Cs5Cu3Cl6I2
Bandgap: 3.74 eV

Cs2FeP2Se6
Bandgap: 2.02 eV

CsTaWO6
Bandgap: 3.5 eV

Cs2NaScI6
Bandgap: 3.1 eV

Cs4PbCl6
Bandgap: 4.37 eV

cesium oxide (Cs2O)
Bandgap: 2.0 eV

CsGaS3
Bandgap: 2.78 eV

cesium germanium triiodide
Bandgap: 1.6 eV

Cs2InAgBr6
Bandgap: 2.36 eV

CsZr0.5W1.5O6
Bandgap: 3.5 eV